ThPd2B2C is metallic, so its band gap is 0 eV. The band gap of LuB2C2 is 0 eV, as it is metallic. Iron hemiboride (Fe2B) is a metal (E_g = 0 eV). Yttrium tetraboride (YB4) is a metallic conductor, and has no band gap. The band gap of boron sulfide (B2S3) is approximately 3.7 eV. Nb3B2 has no band gap: it is a metal. Al(FeB)2 has a band gap of 0 eV. It is a metal. Hafnium diboride has a band gap of 0 eV. It is a metal. With a band gap of 6.39 eV, KZn2BO3Cl2 is an insulator. What is the band gap of La(CoB)2? It has none, as it is a metal.